| Crystal | Bandgap (eV) |
|---|---|
| ErNi0.96Sb | 0.1 |
| lanthanum nickel carbide (LaNiC2) | 0 |
| EuNi2P4 | 0 |
| nickel sulphide (NiS) | 0.15 |
| Ni4Mo | 0 |
| HoNiSb | 0.15 |
| nickel monoboride (NiB) | 0 |
| FeNiSb6 | 0.16 |
| NiOOH | 1.75 |
| ZrNi2Ga | 0 |